CsF
Band-gap energy: 9.9 eV

CsEuBr3
Band-gap energy: 2.9 eV

Cs2PdBr6
Band-gap energy: 1.6 eV

CsDyZnS3
Band-gap energy: 3.84 eV

Cs4PbI6
Band-gap energy: 3.38 eV

CsTaWO6
Band-gap energy: 3.5 eV